Table 8. Energy gap of some solids
Material	$E_g$ (eV)
NbAgSe₂O₇	3.12
BBN (BaBi₂Nb₂O₉)	3.3
Nb₂₁S₈	0
LiNb0.75Ta0.25O3	4.1
KTiNbO₅	3.6
lithium triniobate (LiNb₃O₈)	3.71